Ce2Ni3Si5 is metallic, so its bandgap is 0 eV.

SiZr3 is a metal, with no bandgap.

SmPt3Si is a metallic conductor, and has no bandgap.

It takes 4.2 eV to lift an electron across the bandgap of SrSiN2.

SrAuSi3 has a bandgap of 0 eV. It is a metal.

YSi3Ni has a bandgap of 0 eV. It is a metal.

CaAlSiN3 has a 4.91 eV bandgap.

TiSi2 is a metal (Eg = 0 eV).

The bandgap of MnSi is 0 eV, as it is metallic.

Eg(Ba2In2Si3O10S) = 4.64 eV.